NaSnAs
Band gap: 0.65 eV

NaH₄C₃N₃O₄
Band gap: 5.06 eV

NaSbSe₂
Band gap: 1.3 eV

NaBrO₃
Band gap: 4.85 eV